CsPb2Cl1.77Br3.23 exhibits a band gap of approximately 3.91 eV. SrPb3 is a metallic conductor, and has no band gap. Cu2PbO2 is a semiconductor whose band gap is 1.7 eV. The accepted value for the band gap of PbTe0.65Se0.35 is 0.3 eV.